Some typical values of the forbidden gap are 1.28 eV for SbTeI, 1.97 eV for BaPd(IO3)4, 5.58 eV for BaBrI, 1.3 eV for Cs2PtI6, 2.3 eV for C22H18NPCuI, 6.2 eV for CsI, 3.1 eV for RbMoO3(IO3), 1.52 eV for Cs2SnI3.18Br2.82, 1.5 eV for Cs2TeI6 and 2.48 eV for PbSbO2I.